CsPbBrCl₂ possesses a bandgap of around 2.88 eV.

Y₂C₂Br₂ is a metal, with no bandgap.

SrIBr is known to have a bandgap of around 5.7 eV.

The conduction band of Pb₇S₂Br₁₀ lies about 2.0 eV above its valence band.